Ni3Sn4 is a metallic conductor, and has no gap. TaIrSn is a semiconductor whose gap is 2.4 eV. SrHgSnS4 is a semiconductor. Its gap is 2.72 eV. CdTl2SnSe4 has a 1.39 eV gap.